It takes 2.41 eV to lift an electron across the energy gap of Hg3AsS4Cl.

SnCl2 is a wide-gap material. Its energy gap is 3.9 eV.

Cs3Bi2Br4.48Cl4.52 is characterized by an energy gap of 2.78 eV.

PbBiO2Cl is a semiconductor with an energy gap of around 2.55 eV.